Reported measurements

[lab-measured] C (P63/mmc, monolayer, graphene monolayer, 300 K): unit cell = a = 2.45 Å